{"formula": "Zn0.61Mn0.45Fe1.94O4 (Fd-3m, cubic spinel)", "source": "experimental", "unit cell": "a = 8.466 Å"}
{"formula": "C4H7O5N3S (Cc, 120 K)", "source": "experimental", "unit cell": "9.59 Å³ per atom"}
{"formula": "Sb5IO7 (P21/c)", "source": "experimental", "unit cell": "19.20 Å³ per atom"}
{"formula": "C12H10O2 (P21/c, powder, 290 K)", "source": "experimental", "unit cell": "a = 9.172 Å, b = 6.048 Å, c = 9.545 Å"}